Reported measurements

| compound | elastic constant C66 [GPa], measured |
|---|---|
| CaCO3 (R-3c) | 46 |
| CaFe(SiO3)2 (C2/c, 293 K) | 60 |
| SnO2 (P42/mnm) | 207 |
| MoSe2 (P63/mmc) | 71 |
| MgSiO3 (Pnma, orthorhombic perovskite (Pbnm), (Pbnm setting, 300 K) | 200 |